Table 7. Band gap of some solids
Material	$E_g$ (eV)
Na	0
NaScTe2	1.2